Na has a band gap of 0 eV. It is a metal.

Na6ZnSe4 exhibits a band gap of about 3.0 eV.

BiNa has a band gap of 0 eV. It is a metal.

For NaI, E_g = 5.9 eV.

NaYbO2 is characterized by a band gap of approximately 4.5 eV.

NaSbO3 is characterized by a band gap of 3.6 eV.